How wide is the band gap in InSb? It's 0.17 eV. The accepted value for the band gap of Ba2YInTe5 is 1.36 eV. CuInSe2 is a semiconductor with a band gap of 1.02 eV. Ba2In2Si3O10S is characterized by a band gap of about 4.64 eV.